## C14H9S2 (P21, 153 K)
Experimental results
unit cell: 10.69 Å³ per atom

## CaHgPb (P63/mmc)
Experimental results
unit cell: a = 4.909 Å

## Sc3CoC4 (C2/m, monoclinic Peierls-distorted low-temperature phase, 11 K)
Experimental results
unit cell: a = 5.536 Å, b = 12.021 Å, c = 5.536 Å

## MgMnSiO4 (Pnma)
Experimental results
unit cell: a = 10.451 Å, b = 6.124 Å, c = 4.808 Å

## Ca3SnO (Pm-3m, cubic antiperovskite)
Experimental results
unit cell: a = 4.83 Å

## K2CuF4 (Cmce)
Experimental results
unit cell: a = 12.734 Å, b = 5.904 Å, c = 5.904 Å, 15.85 Å³ per atom

## LiZnPO4 (R3, 293 K)
Experimental results
unit cell: a = 13.628 Å, c = 9.096 Å, 11.61 Å³ per atom

## LiH2BrO (Cmcm)
Experimental results
unit cell: a = 8.062 Å, b = 7.994 Å, c = 7.946 Å, 12.80 Å³ per atom

## Eu(PIr)2 (P3221)
Experimental results
unit cell: a = 6.671 Å, c = 7.055 Å

## Mg1.07Ga1.93O4 (Fd-3m)
Experimental results
unit cell: a = 8.281 Å

## CrCuO2 (P63/mmc)
Experimental results
unit cell: a = 2.974 Å, c = 11.4 Å, 10.92 Å³ per atom

## HfN (Fm-3m, film)
Experimental results
unit cell: a = 4.519 Å

## Zr6FeBi2 (P-62m, polycrystal)
Experimental results
unit cell: a = 7.857 Å, c = 3.696 Å

## CuAs7PS7Cl (P21/c, 123 K)
Experimental results
unit cell: 24.95 Å³ per atom

## Ag2MnFeF7 (Imma, powder)
Experimental results
unit cell: a = 7.49 Å, b = 10.612 Å, c = 7.731 Å

## BaNa2 (P63/mmc)
Experimental results
unit cell: a = 7.393 Å, c = 11.999 Å, 47.33 Å³ per atom

## AgInO2 (R-3m, 3-layer polytype, powder)
Experimental results
unit cell: a = 3.276 Å, c = 18.875 Å

## BaMg2H8Os (P42/mmc)
Experimental results
unit cell: a = 4.987 Å, c = 10.863 Å, 11.25 Å³ per atom

## Gd0.4Sm0.6Mn2Ge2 (I4/mmm, 295 K)
Experimental results
unit cell: a = 4.051 Å, c = 10.888 Å

## C8H21NO4S (P-1, 295 K)
Experimental results
unit cell: 8.43 Å³ per atom

## Ca2MnO4 (I41/acd, powder)
Experimental results
unit cell: a = 5.191 Å, c = 24.082 Å

## Na2B4O7 (P-1, 298 K)
Experimental results
unit cell: 11.34 Å³ per atom

## CrOCl (Pmmn)
Experimental results
unit cell: b = 3.864 Å

## Tl4Ni7P6O24 (Cm)
Experimental results
unit cell: 12.13 Å³ per atom

## AgBiSe1.6S0.2Te0.2 (Fm-3m, 295 K)
Experimental results
unit cell: a = 5.846 Å

## NdAgZnP2 (P-3m1)
Experimental results
unit cell: a = 4.158 Å, c = 6.74 Å

## CdIn2Te4 (I-4)
Experimental results
unit cell: a = 6.205 Å, c = 12.401 Å, 34.10 Å³ per atom

## AuCuNiPd (Fm-3m)
Experimental results
unit cell: a = 3.8 Å

## CBr3F (Pnma, powder, 1.5 K)
Experimental results
unit cell: a = 8.493 Å, b = 9.644 Å, c = 6.227 Å

## Sr2CuTe0.7W0.3O6 (I4/m)
Experimental results
unit cell: a = 5.432 Å, c = 8.446 Å

## U4Al7Si5 (I4/mmm, 293 K)
Experimental results
unit cell: a = 8.347 Å, c = 16.809 Å, 18.30 Å³ per atom

## GaMo4S8 (F-43m)
Experimental results
unit cell: a = 9.74 Å, 17.77 Å³ per atom